Laboratory data

MnCoGe (P63/mmc, powder): Temperature at which orthorhombic Pnma transforms to hexagonal P63/mmc on heating, with 40% of Co replaced by Ni; down from 370 K at 14% Ni by measurement -> value 299 K
CoI2 (P-3m1): Néel temperature (antiferromagnetic order) of CoI2 at ambient pressure, the starting point of its rise to 125 K near 12.5 GPa by measurement -> value 12 K
V2O3 (R-3c): Néel temperature of the longitudinal spin-density-wave antiferromagnetic order in metallic (V0.95Ti0.05)2O3, with 5% of V replaced by Ti by measurement -> value 18.5 K
LaFeAsO (P4/nmm): Antiferromagnetic spin-density-wave ordering temperature at 2.6 GPa of nearly hydrostatic pressure, lowered from about 134 K near ambient pressure by measurement -> value 80 K
CrSb2 (I4/mcm, powder): Temperature below which ferromagnetic CuAl2-type CrSb2 enters an antiferromagnetic spin-density-wave state, with ferromagnetic sheets of Cr spins in the ab plane that vary along c, approximate by measurement -> value 90 K
Na2IrO3 (C2/m): Approximate spin-glass freezing temperature at which Na2Ir1-xRuxO3 single crystals level off as the Ru fraction rises to x = 0.3 (4.5-5.5 K over x = 0.1-0.3), down from antiferromagnetic order at 15 K for x = 0 by measurement -> value 4.5 K
MnCoSi (Pnma, polycrystal): Ferromagnetic Curie temperature of orthorhombic MnCoSi1-xGex with 90% of the Si replaced by Ge (x = 0.90) by measurement -> value 348 K
Ca2CoTeO6 (P21/c, powder): Approximate temperature at which Ca2CoTeO6 with half of its Ca replaced by Sr (SrCaCoTeO6) changes on heating from the room-temperature monoclinic P21/n structure (tilts a-a-c+) to monoclinic I2/m (a-a-c0); an absolute transition temperature, not a shift by measurement -> value 500 K
MnSi (P213, powder): Helimagnetic ordering temperature of MnSi with about 6% of the Si replaced by Ge, from zero-field neutron diffraction; raised from 29.5 K in pure MnSi by measurement -> value 38.6 K
MgB2 (P6/mmm): Superconducting transition temperature of MgB2 with 2.9% of the Mg replaced by Fe (38.8 K undoped) by measurement -> value 33.6 K
Nb3Sn (Pm-3n, polycrystal): Superconducting ordering temperature (midpoint of the resistive transition) of Nb3Sn with 0.9 at% Ga on Sn sites, up from 17.8 K in undoped filaments made the same way by measurement -> value 18.25 K
GdNi5 (P6/mmm, powder): Ferrimagnetic compensation temperature (Gd and Co/Ni sublattice moments cancel) of GdCo3.5Ni1.5, 70% of Ni replaced by Co, from the magnetization minimum in 10 kOe by measurement -> value 157 K
LaGaO3 (Pnma, powder): Temperature of the first-order orthorhombic (Pnma) to rhombohedral (R-3c) transition with 2% of La replaced by Eu; it rises with Eu content, from 428 K at 0.1% Eu by measurement -> value 511 K
TiTe2 (P-3m1, film, 1 layer): Ordering temperature of the (2 × 2) charge density wave in single-layer TiTe2 with 51% of the Te replaced by Se (±5 K), against 110 K with no Se by measurement -> value 117 K
Ca2CoWO6 (P21/c, powder): Néel temperature below which the Co2+ moments order antiferromagnetically, with propagation vector k = (1/2, 0, 1/2) in the P21/n cell: ferromagnetic layers of Co moments, perpendicular to [101], coupled antiferromagnetically from one layer to the next by measurement -> value 36 K
Cr2NiO4 (Fd-3m, powder): Temperature at which the transverse Cr moments order antiferromagnetically within the ferrimagnetic state with 15% of the Ni replaced by Cu, raised from 24 K in undoped NiCr2O4 (spinel orthorhombically distorted at this temperature) by measurement -> value 48 K